Table 1. Band gap of some solids
Material	E_g (eV)
ZrZn2	0
IrZn2	0
ZnIn2S4 (hexagonal)	2.29
ZnGaTe2	1.2
Cu1.95Zn1.00Ge0.37Si0.64Se4	1.78
ZnCd3O4	2.8